Values from experiment

## NaAlSi3O8 (P-1, 300 K)
Experimental results
thermal conductivity: 2.3 W/(m K)

## Cu3NbS3.6Se0.4 (P-43m, 323 K)
Experimental results
thermal conductivity: 2.6 W/(m K)